formula & method & unit cell \\
\hline
BAsO4 (I-4) & experiment & a = 4.458 Å, c = 6.796 Å, 11.26 Å³ per atom \\